{"formula": "Ag3AsS3 (R3c): Slope dV/dx of the hexagonal cell volume (six formula units) with Sb fraction x in Ag3As(1-x)Sb(x)S3, from a linear fit across the series (positive: the cell expands as Sb replaces As; V = 887.77 A^3 at x = 0)", "source": "experimental", "value [A^3 per Sb atom per formula unit]": 34}